CoGeY is a metal ($E_g$ = 0 eV).

Pt₃Y₇ has a band gap of 0 eV. It is a metal.